Ta3PbS6 is metallic, so its band gap is 0 eV.

Pu3S4 is known to have a band gap of approximately 0.5 eV.

The band gap is 2.0 eV in CrPS4 (C2), against 0.69 eV in CoSbS.

Li6PS5Cl possesses a band gap of 3.88 eV.

PbGeS3 exhibits a band gap of approximately 2.57 eV.

CdSnSBr2 possesses a band gap of around 2.72 eV.

The band gap of Cu2CdGeS1.6Se2.4 is approximately 1.61 eV.

Tl2S5 has a band gap of about 1.5 eV.

K2Na2Sn3S8 possesses a band gap of about 2.38 eV.